| Material | Band gap (eV) |
|---|---|
| Ce₃Al | 0 |
| Si₄Al₂O₂N₆ | 6.2 |